| Material | Band gap (eV) |
|---|---|
| TlInSe₂ | 1.21 |
| CaIn₂S₄ | 1.98 |
| InAs0.81P0.19 | 0.56 |
| Ga0.2In1.8Se3 | 1.98 |
| InPS₄ | 3.44 |
| HgIn₂Te₄ | 0.86 |
| In₄Te₃ | 0.48 |
| In0.7Ga0.3As | 0.58 |
| Al1.04In0.96P2 | 2.3 |
| AgIn0.95Sn0.05O2 | 2.05 |